| Material | E_g (eV) |
|---|---|
| CeGa2 | 0 |
| Ce2Zn17 | 0 |
| Ce4Si3S12 | 2.38 |
| CePt | 0 |
| cerium orthovanadate (CeVO4) | 1.8 |
| CeAl3Ni2 | 0 |
| CeNiGe2 | 0 |
| CeCd3P3 | 0.75 |
| Sr2CeIrO6 | 0.3 |
| CeCuAl3 | 0 |